Table 6. Energy gap of some solids
Material	$E_g$ (eV)
Mo6S3Br6	1.64
cerium fluorosulfide	2.08
europium sulfide (EuS)	1.65
SnMo6S6Se2	0